The band gap is 4.18 eV for LiNb0.25Ta0.75O3 and 9.8 eV for LiBaF3.